E_g(RbTaN₂) = 2.5 eV. With a bandgap of about 1.44 eV, RbCuZrS₃ is a semiconductor. Rb₇Sb₃Cl₁₆ exhibits a bandgap of approximately 3.27 eV. The bandgap in Rb₂ZrCl₄Br₂ amounts to about 3.78 eV. RbPb₂Br₅ is known to have a bandgap of 3.51 eV. The accepted value for the bandgap of K₃Rb₃Zn₄Sn₃Se₁₃ is around 2.6 eV. The bandgap of Rb₄GeP₄S₁₂ (3.0 eV) is narrower than that of RbBr (7.4 eV). RbCu₂VS₄ has a bandgap of about 1.45 eV. Rb₂Au₂Cd₂S₄ has a bandgap of approximately 2.81 eV.